Experimental results

composition, source, value [THz]
"GaSe (R3m): Frequency of the intralayer shear E''(2) phonon in ε-polytype GaSe with 2.07 mass% Te (about 2.4% of the Se replaced), against 1.77 THz at 0.38 mass% Te; its THz absorption is not seen in the undoped crystal", measured, 1.76
"GaSe (R3m): Frequency of the rigid-layer (interlayer shear) E'(2) phonon in ε-polytype GaSe with 0.38 mass% Te (about 0.44% of the Se replaced), down from 0.584 THz undoped", measured, 0.58